SnS1.4Se0.6 has an energy gap of approximately 1.65 eV.

SnMo₆S₆Se₂ has an energy gap of 0 eV. It is a metal.